Cr₂Ge₂Te₆
Energy gap: 0.6 eV

CeCrGe₃
Energy gap: 0 eV

holmium orthochromite
Energy gap: 3.29 eV

chromic anhydride (CrO₃)
Energy gap: 2.0 eV

chromium(III) tantalate (CrTaO₄)
Energy gap: 2.82 eV

La₂CrO₆
Energy gap: 2.39 eV

CuCr₂Se₄
Energy gap: 0 eV

chromium orthoniobate (CrNbO₄)
Energy gap: 2.39 eV

YCrB₄
Energy gap: 0.2 eV

cesium oxide
Energy gap: 2.0 eV